Table 4. Band gap of some solids
Material	E_g (eV)
Li2ZrTeO6	4.06
zirconium monosilicide	0
ZrMo2	0
Ba4Hf1.056Zr2.944S12	1.88